For K₄Hf₃Se₁₄, Eg = 2.02 eV.

Rb₄Pb(PSe₄)₂ is a semiconductor with a band gap of around 2.22 eV.

Sr₂V₂Se₃O₁₃ is a semiconductor whose band gap is around 2.96 eV.

HfS0.4Se1.6 is a semiconductor with a band gap of 1.35 eV.